The conduction band of Cs2Hg6S7 lies 1.63 eV above its valence band. Hg3Te2Br2 is a semiconductor with an energy gap of 2.7 eV. Going from CsHgNCl2O3 to HgCl2, the energy gap rises from 3.1 eV to 4.4 eV. CaHg3 has no energy gap: it is a metal. With an energy gap of approximately 2.1 eV, C4H19Cs19Hg7N4Se19 is a semiconductor.